Values from experiment

By experiment, one obtains for Cs2CeCl6 (P-3m1) a unit cell of a = 7.476 Å, c = 6.039 Å, 32.48 Å³ per atom.

By experiment, one obtains for InAgS2 (Pna21) a unit cell of a = 6.997 Å, b = 8.273 Å, c = 6.694 Å, 24.22 Å³ per atom.

By experiment, one obtains for EuTe (Fm-3m) a unit cell of a = 6.584 Å, 35.68 Å³ per atom.

Measurements on C5H11Cl2O3V (P-1, 173 K) yield a unit cell of 10.75 Å³ per atom.